Reported measurements

| formula | unit cell, measured |
|---|---|
| LuH1.96N0.02 (Fm-3m) | a = 5.034 Å |
| C6H18Br4P2Si (P21/c, 100 K) | a = 14.408 Å, b = 8.465 Å, c = 13.448 Å |
| Sb2Te1.67Se1.33 (R-3m) | a = 4.165 Å, c = 29.793 Å |
| Cr2AgBiO8 (I-4) | a = 5.106 Å, c = 11.909 Å, 12.94 Å³ per atom |